Values from experiment

Experiment gives Mo5P1.12B1.88 (I4/mcm, calorimetric) a Debye temperature of 492 K.
Experiment gives LuAl2 (Fd-3m, calorimetric) a Debye temperature of 384 K.
Experiment gives ZrInPd2 (Fm-3m, polycrystal, calorimetric) a Debye temperature of 221 K.
Experiment gives Ir (Fm-3m, calorimetric) a Debye temperature of 420 K.
Experiments find that Al2Mo3C (P4132, polycrystal, calorimetric) has a Debye temperature of 315 K.
Experiments find that RbI (Fm-3m, elastic) has a Debye temperature of 108 K.
Experiment gives LaZn11 (I41/amd, calorimetric) a Debye temperature of 353 K.
Experiment gives Cr2AlC (P63/mmc, polycrystal, elastic) a Debye temperature of 644 K.
Experiments find that Be (P63/mmc) has a Debye temperature of 1481 K.
Experiments find that Zr2.025Ni2Sn0.975 (P42/mnm, 99.1% dense, calorimetric) has a Debye temperature of 357 K.
Experiments find that YNi3Al9 (R32, ordered ErNi3Al9 type, rhombohedral, calorimetric) has a Debye temperature of 566 K.
Experiments find that YRu3Si2 (P63/m, ceramic, hexagonal, LaRu3Si2-type distorted kagome, calorimetric) has a Debye temperature of 460 K.